Table 2. Bandgap of some solids
Material	$E_g$ (eV)
cobalt arsenide	0
scandium monoarsenide	0
RuPAs	0.8
Ba2As2S4.8Se0.2	1.92
KHgAs	0.14
CsBaAsS4	2.91
ruthenium diarsenide	0.8
Ga0.5In0.5As	0.72
SrCr2As2	0
Nb2AsC	0